$E_g$(Ba₃Sc₂Ag₂Se₂O₅) = 2.58 eV. Barium orthoplumbate (Ba₂PbO₄) is a semiconductor with a band gap of around 1.7 eV. BaHgSnSe₄ possesses a band gap of 1.98 eV. BaZnBO₃F ($E_g$ = 5.56 eV) is an insulator.